In the laboratory, NaNiF3 (Pnma, 293 K) shows a unit cell of a = 5.53 Å, b = 7.695 Å, c = 5.366 Å, 11.42 Å³ per atom.

In the laboratory, ZnH2SO5 (C2/c) shows a unit cell of 9.83 Å³ per atom.

According to lab measurements, Sr2CaPd3As3 (P63/mmc, 295 K) has a unit cell of a = 4.219 Å, c = 8.944 Å.

According to lab measurements, KAuS5 (Ibam) has a unit cell of a = 8.293 Å, b = 10.746 Å, c = 15.449 Å, 24.59 Å³ per atom.